PuGa3 is a metal (Eg = 0 eV). Pu2TeO2 possesses a gap of around 0.65 eV. PuPt3 is a metallic conductor, and has no gap. Zr5Pt3 is metallic, so its gap is 0 eV.